What is the band gap of Tm(FeGe)₂? It has none, as it is a metal. For BaFe₄Sb₁₂, the band gap is zero.